Measured properties

compound, source, value [J/g]
Pu (P21/m): Heat absorbed when fcc delta-Pu turns to tetragonal delta-prime Pu on heating at 468 degC; only the fourth of the five steps from monoclinic (P21/m) alpha-Pu to bcc epsilon-Pu (positive is endothermic), experimental, 0.27